[experimental] Na2Er2B2TeO10 (P21/c, 293 K): unit cell = 11.9 Å³ per atom
[experimental] K2Ni12As7 (P-6): unit cell = a = 9.43 Å, c = 3.74 Å, 13.7 Å³ per atom
[experimental] Ho2O3 (Ia-3, powder): unit cell = a = 10.61 Å
[experimental] DyH4C5O8 (P21/c, 296 K): unit cell = 10.9 Å³ per atom
[experimental] K3Ti2Cl9 (P63/m, 296 K): unit cell = a = 7.05 Å, c = 17.49 Å
[experimental] CaC2S2(OF)6 (R-3, powder): unit cell = c = 31.14 Å
[experimental] In0.832Pd2.392Cu0.776 (I4/mmm): unit cell = a = 4.13 Å
[experimental] C15H6O2 (P-1, 100 K): unit cell = 9.6 Å³ per atom
[experimental] Er2.03Ca2.97Ge4 (Pnma, orthorhombic Gd5Si4-type, Pnma setting, 200 K): unit cell = a = 7.41 Å, b = 15.12 Å, c = 7.89 Å
[experimental] Ba(BS2)2 (Cc): unit cell = a = 6.65 Å, b = 15.7 Å, c = 6.03 Å
[experimental] MgCO3 (R-3c): unit cell = a = 4.64 Å, c = 15.04 Å
[experimental] Ti4AlN3 (P63/mmc, powder): unit cell = a = 2.99 Å, c = 23.37 Å